Gap
- silicon triboride (SiB₃): 2.0 eV
- Co(SiP)₃: 1.46 eV
- calcium disilicide: 0 eV
- CeCu₂Si₂: 0 eV